Laboratory data

compound & method & unit cell \\
\hline
MnAlFe2 (Fm-3m) & experiment & a = 5.847 Å \\
C26H12Br4FeS14 (P21/m, 298 K) & experiment & 16.23 Å³ per atom \\
YCu2 (Imma) & experiment & a = 4.308 Å, b = 6.891 Å, c = 7.303 Å, 18.07 Å³ per atom \\
InN (P63mc, wurtzite) & experiment & a = 3.538 Å, c = 5.703 Å \\
LaAu0.947Sb2 (P4/nmm) & experiment & a = 4.436 Å, c = 10.455 Å \\
Zr1.8Nb0.2Al0.4Sn0.6C (P63/mmc) & experiment & a = 3.327 Å, c = 14.527 Å \\
SnGa6Te10 (P3121, powder, 295 K) & experiment & a = 14.439 Å, c = 17.708 Å \\
Na4Sc2P3O12 (C2/c) & experiment & 12.20 Å³ per atom \\
Zn4B6SO12 (I-43m, 80 K) & experiment & a = 7.635 Å, 9.67 Å³ per atom \\
Nb0.91Ni0.09B2 (P6/mmm) & experiment & a = 3.087 Å, c = 3.223 Å \\
RbAsSe2 (C2/c) & experiment & 32.94 Å³ per atom \\
La7Ir3 (P63mc, powder, hexagonal Th7Fe3-type) & experiment & a = 10.238 Å, c = 6.478 Å \\
CuFe2O4 (Fd-3m) & experiment & a = 8.38 Å \\
FeWO4 (P2/c, powder) & experiment & a = 4.742 Å, b = 5.722 Å, c = 4.971 Å \\
TlPAuSe3 (C2/m, 175 K) & experiment & 25.81 Å³ per atom \\
TlV4O10 (C2/m) & experiment & 13.49 Å³ per atom \\